Bandgap
- MgYb2S4: 2.5 eV
- Mg2SnS4: 2.05 eV
- K2Mg0.5Zn2.5Se4: 3.06 eV
- Zn0.4Mg0.6WO4: 4.76 eV